TbV₂BiO₈
Bandgap: 2.62 eV

Sr₃Ge₂O₄Se₃
Bandgap: 2.96 eV

Ca2.5Sr0.5Ti2O7
Bandgap: 3.9 eV

erbium manganite (ErMnO₃)
Bandgap: 1.6 eV

BaNbO(IO₃)₅
Bandgap: 3.64 eV

Sb₂PbO₆
Bandgap: 3.54 eV